La₂O₃ has a wider gap (6.0 eV) than LaMnO₃ (1.1 eV).

The accepted value for the gap of EuNbO₄ is 4.73 eV.

It takes approximately 3.8 eV to lift an electron across the gap of AgScO₂.